For Cr5Ru3, the forbidden gap is zero. SrRu4Sb12 has a forbidden gap of 0 eV. It is a metal. The forbidden gap of RuAsS is approximately 1.2 eV. For LaRu2As2, the forbidden gap is zero. LaRhSi2 is metallic, so its forbidden gap is 0 eV. The forbidden gap in AgRhO2 amounts to around 1.7 eV. With a forbidden gap of 1.2 eV, RhAsS is a semiconductor. RhTeCl is a semiconductor whose forbidden gap is 0.7 eV. RhSi3Th is metallic, so its forbidden gap is 0 eV. What is the forbidden gap of La5Rh4? It has none, as it is a metal.